When MnSnC5Cl3O5 (P21/c) is measured, the unit cell is 20.69 Å³ per atom.
Researchers measured ErPtGe (Pnma) and found that its unit cell is a = 6.92 Å, b = 4.32 Å, c = 7.532 Å.